With a band gap of about 2.05 eV, Mg2SnS4 is a semiconductor.

Going from BaZrS3 to ZrS3, the band gap rises from 1.81 eV to 2.1 eV.

CuGa3S5 is characterized by a band gap of 2.4 eV.

Take the band gap of KEuSiS4 to be 1.72 eV.

The band gap of BaHf0.176Zr0.824S3 is 1.88 eV.

Take the band gap of La4FeSb2S10 to be approximately 1.0 eV.

Eg(Ag2ZnGeS4) = 2.5 eV.

Another example is Ba8Sn4S15, with a band gap of approximately 2.31 eV.

The accepted value for the band gap of Rh2S3 is around 0.8 eV.